{"formula": "H6C2SeSBr2 (P21/c, 100 K)", "source": "measured", "unit cell": "14.88 Å³ per atom"}
{"formula": "Sm3AlO (Pm-3m, powder)", "source": "measured", "unit cell": "a = 4.827 Å"}
{"formula": "Mo3.06Ir0.94 (Pm-3n, 10 K)", "source": "measured", "unit cell": "a = 4.958 Å"}
{"formula": "FeH18Cl3O21 (R-3c, 250 K)", "source": "measured", "unit cell": "a = 16.047 Å, c = 11.356 Å, 9.82 Å³ per atom"}
{"formula": "AgFeO2 (C2/m, 3-layer polytype, powder, 10 K)", "source": "measured", "unit cell": "c = 6.439 Å"}
{"formula": "Pd5HgSe (P4/mmm, powder)", "source": "measured", "unit cell": "a = 4.013 Å, c = 7.039 Å"}
{"formula": "CrCl3 (C2/m, powder, monoclinic, 293 K)", "source": "measured", "unit cell": "a = 5.96 Å, b = 10.319 Å, c = 6.116 Å"}
{"formula": "C4H7O2N3 (P21/c, 100 K)", "source": "measured", "unit cell": "8.75 Å³ per atom"}
{"formula": "Bi2SeO5 (Aem2, 293 K)", "source": "measured", "unit cell": "a = 11.425 Å, b = 16.244 Å, c = 5.487 Å, 15.91 Å³ per atom"}
{"formula": "Ti2FeS4 (C2/m, powder)", "source": "measured", "unit cell": "c = 5.927 Å"}
{"formula": "Cd0.9Zn0.1S (P63mc)", "source": "measured", "unit cell": "a = 4.123 Å, c = 6.66 Å"}
{"formula": "Be (P63/mmc)", "source": "measured", "unit cell": "a = 2.287 Å, c = 3.583 Å, 8.11 Å³ per atom"}
{"formula": "CsSnI3 (Pnma, film)", "source": "measured", "unit cell": "a = 8.71 Å, b = 12.38 Å, c = 8.65 Å"}
{"formula": "C6H3O5N2Cl (P21, 293 K)", "source": "measured", "unit cell": "12.12 Å³ per atom"}
{"formula": "Fe18CoNi (Im-3m)", "source": "measured", "unit cell": "a = 2.87 Å"}
{"formula": "BaSrTi2O6 (Pm-3m)", "source": "measured", "unit cell": "a = 3.947 Å"}
{"formula": "C10H7O5W (P-1, 293 K)", "source": "measured", "unit cell": "11.00 Å³ per atom"}
{"formula": "ZrO2 (P42/nmc, nanostructure, 295 K)", "source": "measured", "unit cell": "a = 3.6 Å, c = 5.167 Å"}
{"formula": "Tl(CuSe)2 (I4/mmm, powder, 300 K)", "source": "measured", "unit cell": "a = 3.857 Å, c = 14.041 Å"}
{"formula": "NaYbS2 (R-3m, 293 K)", "source": "measured", "unit cell": "a = 3.901 Å, c = 19.736 Å, 21.68 Å³ per atom"}
{"formula": "PbI2 (P63mc, 8-layer polytype)", "source": "measured", "unit cell": "a = 4.557 Å"}
{"formula": "BI3 (P63/m)", "source": "measured", "unit cell": "a = 6.997 Å, c = 7.261 Å, 38.48 Å³ per atom"}
{"formula": "NaMnSnO4 (Pnma, 298 K)", "source": "measured", "unit cell": "a = 9.428 Å, b = 3.025 Å, c = 11.114 Å"}
{"formula": "ThAs8O18 (C2/c, 293 K)", "source": "measured", "unit cell": "15.02 Å³ per atom"}
{"formula": "ScPtAl (Pnma, powder)", "source": "measured", "unit cell": "a = 6.432 Å"}
{"formula": "YbSF (P63/mmc, powder)", "source": "measured", "unit cell": "a = 3.994 Å, c = 16.491 Å"}
{"formula": "Mn5Ge3 (P63/mcm, hexagonal D8_8 (Mn5Si3 type), 300 K)", "source": "measured", "unit cell": "a = 7.184 Å, c = 5.053 Å"}
{"formula": "C10H4Fe2O7S (P-1, 298 K)", "source": "measured", "unit cell": "14.08 Å³ per atom"}
{"formula": "Mo5Si0.89B2.11 (I4/mcm, 295 K)", "source": "measured", "unit cell": "a = 6.027 Å, c = 11.067 Å"}
{"formula": "H6C3SO3 (P21, 100 K)", "source": "measured", "unit cell": "9.47 Å³ per atom"}
{"formula": "TiO2 (Pbca, 298 K)", "source": "measured", "unit cell": "b = 9.174 Å"}
{"formula": "Mo4ReSi3 (I4/mcm, tetragonal D8m (W5Si3 type), 300 K)", "source": "measured", "unit cell": "a = 9.59 Å, c = 4.911 Å"}